Values from experiment

As4S3 (Pnma) | measured | highest zone-centre phonon 368 cm⁻¹
KAgC2 (P4/mmm) | measured | highest zone-centre phonon 1960 cm⁻¹
Pr2O3 (P-3m1) | measured | highest zone-centre phonon 413 cm⁻¹
NiO (Fm-3m, at room temperature, by infrared reflectivity, on a single crystal) | measured | highest zone-centre phonon 399 cm⁻¹
CH4N2S (Pnma, powder) | measured | highest zone-centre phonon 3380 cm⁻¹
CoAg3(CN)6 (P-31m, 80 K) | measured | highest zone-centre phonon 2200 cm⁻¹
MgSiO3 (Pbca, 60 K) | measured | highest zone-centre phonon 1150 cm⁻¹
LuFeO3 (P63cm, film, 200 nm, 10 K) | measured | highest zone-centre phonon 655 cm⁻¹
Ni2SiO4 (Fd-3m, spinel) | measured | highest zone-centre phonon 849 cm⁻¹
Mn(HO)2 (P-3m1, powder, 295 K) | measured | highest zone-centre phonon 3620 cm⁻¹
HoVO4 (I41/amd) | measured | highest zone-centre phonon 891 cm⁻¹
Ca3(PO4)2 (R-3m, powder) | measured | highest zone-centre phonon 1100 cm⁻¹